The forbidden gap is 2.45 eV for Rb1.56Ni0.78Ti7.22O16, 10.3 eV for RbF, 2.4 eV for Rb2Hg3Sn2S8 and 7.4 eV for RbBr.